YCuOSe is known to have a band gap of 2.58 eV.

YP possesses a band gap of around 1.0 eV.

The valence and conduction bands of Y2Cl3 are separated by about 1.14 eV.

The band gap in Y2S3 amounts to 2.58 eV.